[lab-measured] Na9Mn3P8O28F (P-1, 293 K): unit cell = 12.09 Å³ per atom
[lab-measured] Eu2Sn2O7 (Fd-3m): unit cell = a = 10.483 Å
[lab-measured] CoBi6S2O16 (C2, 293 K): unit cell = 14.26 Å³ per atom
[lab-measured] NiS1.51Se0.49 (Pa-3, 292 K): unit cell = a = 5.754 Å
[lab-measured] V2Te2O9 (P21/c): unit cell = 13.28 Å³ per atom
[lab-measured] CeSbS2Br2 (P21/c): unit cell = 28.11 Å³ per atom
[lab-measured] FeH10N3O14 (P-1, 100 K): unit cell = 9.26 Å³ per atom
[lab-measured] Na6S2ClO8F (Fm-3m): unit cell = a = 10.15 Å, 14.52 Å³ per atom
[lab-measured] Na3V(PO4)2 (C2/c, powder): unit cell = a = 9.091 Å, b = 5.035 Å, c = 13.862 Å
[lab-measured] Cu2CoSnS3Se (I-42m, stannite): unit cell = a = 5.466 Å, c = 10.929 Å
[lab-measured] CdS (P63mc): unit cell = a = 4.15 Å, c = 6.737 Å, 25.12 Å³ per atom
[lab-measured] Ce2Ge4Pt7 (Pnma): unit cell = a = 19.866 Å, b = 4.089 Å, c = 11.439 Å, 17.87 Å³ per atom
[lab-measured] Sr3CuRhO6 (C2/c, powder): unit cell = a = 9.223 Å, b = 9.688 Å, c = 6.693 Å
[lab-measured] C10H9N3 (P-1, 200 K): unit cell = 10.40 Å³ per atom
[lab-measured] YPdBi (F-43m, powder, 300 K): unit cell = a = 6.639 Å
[lab-measured] BaCu2SnSe4 (Ama2, 296 K): unit cell = c = 6.728 Å
[lab-measured] ThSi2 (P6/mmm): unit cell = a = 3.985 Å, c = 4.22 Å, 19.35 Å³ per atom
[lab-measured] AgBr (Fm-3m): unit cell = a = 5.774 Å
[lab-measured] CsPbF3 (Pm-3m): unit cell = a = 4.8 Å
[lab-measured] NaTl (Fd-3m): unit cell = a = 7.483 Å, 26.19 Å³ per atom
[lab-measured] H4C5INO (P21/c, 295 K): unit cell = 13.63 Å³ per atom
[lab-measured] Ta0.9W0.1C (Fm-3m): unit cell = a = 4.433 Å
[lab-measured] Nd2Hf2O7 (Fd-3m, powder, cubic pyrochlore, 300 K): unit cell = a = 10.639 Å
[lab-measured] LaCu2 (P6/mmm): unit cell = a = 4.345 Å, c = 3.819 Å, 20.81 Å³ per atom
[lab-measured] Si0.86Ge0.14C (F-43m, film): unit cell = a = 4.417 Å
[lab-measured] UMnSe3 (Cmcm, 153 K): unit cell = a = 3.931 Å, b = 12.705 Å, c = 9.148 Å
[lab-measured] Os3C9Se2O9 (P-1): unit cell = 17.83 Å³ per atom
[lab-measured] Fe3O4 (F-43m): unit cell = a = 8.394 Å, 10.56 Å³ per atom
[lab-measured] C3H6N5Cl (P-1, 173 K): unit cell = 10.28 Å³ per atom
[lab-measured] HgAs2O6 (P-31m, 293 K): unit cell = a = 4.85 Å, c = 4.985 Å, 11.28 Å³ per atom
[lab-measured] TeO2 (P43212): unit cell = a = 4.808 Å, c = 7.612 Å
[lab-measured] Nd0.6Sr1.4NiO4 (I4/mmm): unit cell = a = 3.806 Å, c = 12.253 Å